Rb₂Gd₄Cu₄S₉ ($E_g$ = 1.94 eV) is a semiconductor.

$E_g$(Cs(SbS₂)₂) = 2.05 eV.

Consider NaHfCuS₃, which has a band gap of around 1.5 eV.

KSbS₂ is characterized by a band gap of approximately 1.67 eV.

Li₂NiSn₃S₈ exhibits a band gap of around 1.35 eV.

Consider Gd₂S₃, which has a band gap of around 2.55 eV.

How wide is the band gap in CdEr₂S₄? It's approximately 1.8 eV.

NbPbS₃ has a band gap of 0 eV. It is a metal.

MgY₂S₄ has a wider band gap (2.38 eV) than In₂S₃ (2.0 eV).